CePt3B has no gap: it is a metal.

For PtSc, the gap is zero.

LaPt is a metal, with no gap.

La3Pt4 is a metallic conductor, and has no gap.

For PtSn4, the gap is zero.

YPtIn is a metal (Eg = 0 eV).